B2LaRh3
Band gap: 0 eV

GdRh3C
Band gap: 0 eV

RhAsS
Band gap: 1.2 eV

Rh5Y
Band gap: 0 eV